Bandgap
- Zn₃Pb₃TeP₂O₁₄: 4.9 eV
- Sr2Ni0.2Zn0.8TeO6: 4.05 eV
- Bi₂TeO₅: 3.21 eV
- Pr₂TeO₂: 2.6 eV
- CdTe: 1.48 eV
- AgBiTe₂: 0.3 eV
- NaSbTe₂: 0.47 eV
- Li₂HfTeO₆: 3.98 eV
- Mg₃Pb₃TeP₂O₁₄: 4.96 eV
- Bi2Te1.5S1.5: 0.2 eV